Measured properties

compound & method & value [degC] \\
\hline
TiPd (Pmma): Austenite finish temperature (orthorhombic B19 to cubic B2, on heating) with 5 at.% Hf in place of Ti (Ti45Pd50Hf5), down from 587 degC in undoped TiPd & experiment & 505 \\